Cs (Im-3m) was studied experimentally, and its work function equals 1.95 eV.

As measured, Ni (Fm-3m, (100) face) is found to have a work function of 5.22 eV.

As measured, CH3NH3SnI3 (Pm-3m, film) is found to have a work function of 4.72 eV.

As measured, Pd (Fm-3m) is found to have a work function of 5.33 eV.

Nb (Im-3m, film) was studied experimentally, and its work function equals 4.37 eV.

As measured, Ag (Fm-3m, (100) face) is found to have a work function of 4.22 eV.

As measured, Ca (Fm-3m) is found to have a work function of 2.87 eV.

As measured, BiTeBr (P3m1, surface, (001) face, 300 K) is found to have a work function of 4.7 eV.

As measured, ZnO (P63mc, surface, (0001) face, wurtzite, 300 K) is found to have a work function of 4 eV.